C₂₂H₂₂N₂O₂S₂ is a semiconductor. Its band gap is around 2.73 eV. What is the band gap of Zr₂SC? It has none, as it is a metal. What is the band gap of tungsten monocarbide? It has none, as it is a metal. Na₃C₃N₃O₃ possesses a band gap of 5.06 eV. Lanthanum dicarbide (LaC₂) has a band gap of 0 eV. It is a metal. C₂₂H₁₄ (P-1)'s band gap is about 1.78 eV. Chromium gallium carbide (Cr₂GaC) is a metal, with no band gap. The band gap in C₁₈H₁₄N₂O₂S₂ amounts to approximately 2.46 eV. C₂₆H₁₆ has a 1.4 eV band gap. VC0.5 is a metallic conductor, and has no band gap.